Measured properties

ZrS3 (P21/m, rounded literature value) | measured | optical gap 2.0 eV
La2MoO6 (I41/acd, at an unstated temperature, by reflection spectroscopy, on a powder) | measured | optical gap 3.65 eV